USnAu
Band-gap energy: 0 eV

Li2BaSnS4
Band-gap energy: 3.07 eV

Rb2SnBr5.5I0.5
Band-gap energy: 2.29 eV

Tl4Sn5S12
Band-gap energy: 1.51 eV

Ni3Sn
Band-gap energy: 0 eV

ZnSnP2 (chalcopyrite)
Band-gap energy: 1.66 eV

SnPbO3
Band-gap energy: 2.8 eV

Tl2SnTe5
Band-gap energy: 0.25 eV

Cu2CdSnSe4
Band-gap energy: 0.94 eV

Cs2Sb2Sn3S10
Band-gap energy: 2.34 eV